Measured properties

FeOF (P42/mnm) by measurement -> unit cell c = 3.044 Å